Ca₃WO₆
Band gap: 3.6 eV

Ca₂ZnN₂
Band gap: 1.6 eV

Ca₂Nb₂O₇
Band gap: 4.3 eV

CaSe
Band gap: 3.85 eV

Ca₂Sn
Band gap: 0.9 eV

Ca₃Ge₁₃Rh₄
Band gap: 0 eV

Ca₂Si
Band gap: 0.9 eV

CaGe₃
Band gap: 0 eV

LiCaAlF₆
Band gap: 12.65 eV

Ca₂CdAs₂
Band gap: 1.0 eV